Measured properties

Task: give the experimental result for Te2Ru (Pa-3).
Answer: unit cell a = 6.36 Å, 21.44 Å³ per atom

Q: What unit cell has been measured for K2Ta2O3F6 (Pnma)?
A: a = 10.22 Å, b = 5.57 Å, c = 14.52 Å, 15.90 Å³ per atom.

Task: give the experimental result for C5H9O2 (P-1, 90 K).
Answer: unit cell 8.49 Å³ per atom

Q: What unit cell has been measured for MgO (Fm-3m, powder, rock salt)?
A: a = 4.22 Å.

Q: What unit cell has been measured for SrNb2O6 (P21/c, powder)?
A: a = 7.729 Å, b = 5.599 Å, c = 11.006 Å.

Q: What unit cell has been measured for Ba3Si6(NO6)2 (P-3)?
A: a = 7.505 Å, c = 6.47 Å.

Task: give the experimental result for Fe0.75Co0.25Ga3 (P42/mnm).
Answer: unit cell a = 6.261 Å, c = 6.527 Å

Q: What unit cell has been measured for Co0.4Ni0.6Zr2 (I4/mcm, 303 K)?
A: a = 6.45 Å, c = 5.336 Å.

Q: What unit cell has been measured for HfPtSi (Pnma)?
A: a = 6.55 Å, b = 3.881 Å, c = 7.505 Å.

Q: What unit cell has been measured for AgSnSe2 (Fm-3m)?
A: a = 5.686 Å.

Task: give the experimental result for Ni0.5Cu0.5Al2O4 (Fd-3m).
Answer: unit cell a = 8.077 Å

Q: What unit cell has been measured for Yb2NiAl4Ge2 (I4/mmm, polycrystal)?
A: c = 19.573 Å.

Task: give the experimental result for Nb2Bi2PbO9 (Cmc21).
Answer: unit cell a = 25.531 Å, b = 5.495 Å, c = 5.503 Å, 13.79 Å³ per atom

Q: What unit cell has been measured for Dy2Ge2O7 (P41212, powder)?
A: a = 6.853 Å.

Task: give the experimental result for B11H6NO18 (C2/c, 296 K).
Answer: unit cell 10.35 Å³ per atom

Q: What unit cell has been measured for Ba3SbFe3Ge2O14 (P321, powder, 295 K)?
A: a = 8.617 Å, c = 5.271 Å.

Q: What unit cell has been measured for Cu3Sb0.92Sn0.08Se4 (I-42m, 98.5% dense)?
A: a = 5.652 Å, c = 11.252 Å.

Task: give the experimental result for Nb2P4O15 (P-1).
Answer: unit cell 13.70 Å³ per atom

Task: give the experimental result for Tb2O3 (Ia-3).
Answer: unit cell a = 10.71 Å, 15.36 Å³ per atom

Q: What unit cell has been measured for Hf3Ni3Sb4 (I-43d, powder)?
A: a = 9.016 Å.

Task: give the experimental result for In4Se3 (Pnnm, powder).
Answer: unit cell a = 15.287 Å, b = 12.306 Å, c = 4.08 Å

Task: give the experimental result for C2H7N3O2 (P-1, 293 K).
Answer: unit cell a = 4.345 Å, b = 6.295 Å, c = 8.543 Å

Task: give the experimental result for H5PbC2SIN6 (P21/c, 293 K).
Answer: unit cell 13.80 Å³ per atom

Q: What unit cell has been measured for Cd0.96Ga0.04O (Fm-3m, film)?
A: a = 4.688 Å.

Q: What unit cell has been measured for YbSiPt2 (Pnma, 298 K)?
A: a = 7.184 Å, b = 6.915 Å, c = 5.41 Å, 16.80 Å³ per atom.

Q: What unit cell has been measured for TbNi0.74Bi1.90 (P4/nmm, 295 K)?
A: a = 4.48 Å, c = 9.3 Å.

Task: give the experimental result for Rb4Ge4S10 (C2/c, 294 K).
Answer: unit cell a = 15.282 Å

Q: What unit cell has been measured for H11C6SeN2Cl (P21/c, 150 K)?
A: 10.14 Å³ per atom.

Q: What unit cell has been measured for Pu (C2/m)?
A: 22.16 Å³ per atom.

Task: give the experimental result for Ca2SiO4 (I4/mmm, powder).
Answer: unit cell a = 3.564 Å, c = 11.66 Å

Task: give the experimental result for Pb0.35Sn0.35In0.3Te (Fm-3m).
Answer: unit cell a = 6.359 Å

Q: What unit cell has been measured for CsIn3 (I-4m2)?
A: a = 7.047 Å, c = 16.803 Å, 34.77 Å³ per atom.